Eg(Cu6GeWSe8) = 1.59 eV.

CuTe2Cl has a wider band gap (1.2 eV) than In2Cu0.9AgTe4 (0.89 eV).

Cu1.97Zn0.98Ge0.09Si0.93Se4 possesses a band gap of 2.04 eV.

The band gap in cuprous ferrite amounts to 1.5 eV.

BiCuSeO's band gap is around 0.8 eV.